Ba(CuSe)2 (Pnma, polycrystal, 94% dense, 295 K) | measured | thermal conductivity 0.68 W/(m K)
SnBi1.2Sb0.8Te4 (R-3m, subtracted, 300 K) | measured | thermal conductivity 0.41 W/(m K)
Sb2Se3 (Pnma, 300 K) | measured | thermal conductivity 1 W/(m K)
Ag9TlTe5 (R-3c, 295 K) | measured | thermal conductivity 0.21 W/(m K)
Li2YLuF8 (I41/a, 300 K) | measured | thermal conductivity 4 W/(m K)
Li2TiO3 (C2/c, polycrystal, 300 K) | measured | thermal conductivity 3 W/(m K)
CuBiSeO (P4/nmm, polycrystal, 97.5% dense, subtracted, 295 K) | measured | thermal conductivity 1.3 W/(m K)
Al2O3 (R-3c, 300 K) | measured | thermal conductivity 30 W/(m K)
Sc0.05Al0.95N (P63mc, 200 nm, along c, 295 K) | measured | thermal conductivity 11 W/(m K)
InI (Cmcm, 300 K) | measured | thermal conductivity 0.58 W/(m K)
SnSb2Te4 (R-3m, subtracted, 320 K) | measured | thermal conductivity 0.56 W/(m K)
InSb (F-43m, 300 K) | measured | thermal conductivity 16.5 W/(m K)
Re3Se4Cl (P-1, along c, 300 K) | measured | thermal conductivity 1.2 W/(m K)
BaBiO3 (C2/m, 300 K) | measured | thermal conductivity 1.8 W/(m K)
CdSe (P63mc, 295 K) | measured | thermal conductivity 4.53 W/(m K)
Cu2CdSnSe4 (I-42m, polycrystal, 295 K) | measured | thermal conductivity 2.9 W/(m K)
MoTe2 (P63/mmc, along c, 300 K) | measured | thermal conductivity 2.5 W/(m K)
Cu3AsS4 (Pmn21, 300 K) | measured | thermal conductivity 3.02 W/(m K)
TiS2 (P-3m1, in the basal plane, subtracted, 300 K) | measured | thermal conductivity 6.35 W/(m K)
SrMoO4 (I41/a, along c, 295 K) | measured | thermal conductivity 4.16 W/(m K)
Ca(CdSb)2 (P-3m1, subtracted, 295 K) | measured | thermal conductivity 1.06 W/(m K)
EuMg2Sb2 (P-3m1, polycrystal, subtracted, 304 K) | measured | thermal conductivity 3.7 W/(m K)
InGa4N5 (P63mc, 125 nm, along c, 295 K) | measured | thermal conductivity 4.7 W/(m K)
In0.79Ga0.21N (P63mc, film, 223 nm, 295 K) | measured | thermal conductivity 4.8 W/(m K)
SnS2 (P-3m1, nanostructure, 16 nm, in the basal plane, 295 K) | measured | thermal conductivity 3.45 W/(m K)
CuCr1.1Sn0.9S4 (Fd-3m, 96.94% dense, 323 K) | measured | thermal conductivity 1.35 W/(m K)
SrF2 (Fm-3m, 295 K) | measured | thermal conductivity 9.9 W/(m K)
AgBiS2 (Fm-3m, subtracted, 298 K) | measured | thermal conductivity 0.68 W/(m K)
LiNbO3 (R3c, 295 K) | measured | thermal conductivity 5.234 W/(m K)
Pb0.6Sn0.4Te0.7Se0.3 (Fm-3m, subtracted, 295 K) | measured | thermal conductivity 0.49 W/(m K)
Gd3GaO6 (Cmc21, polycrystal, 98% dense, 295 K) | measured | thermal conductivity 3.2 W/(m K)
BaSe3 (P-421m, polycrystal, 295 K) | measured | thermal conductivity 1.07 W/(m K)